Sr3BiN is a semiconductor with a band gap of around 0.89 eV. Sr2ZnGe2O7 is known to have a band gap of about 4.31 eV. Sr2Sb2S3O2 possesses a band gap of around 2.44 eV. With a band gap of about 2.42 eV, CsSnBr0.99Cl2.01 is a semiconductor. Ba2SnS5's band gap is 2.38 eV. CsSn0.66Ge0.34Br3 exhibits a band gap of 1.9 eV. What is the band gap of Cs2Sn2S6? It is about 2.44 eV. Cs2Sn2Br3I3 exhibits a band gap of 1.56 eV. Consider Li2BaSnS4, which has a band gap of about 3.07 eV. For Mg2SnS4, Eg = 2.05 eV.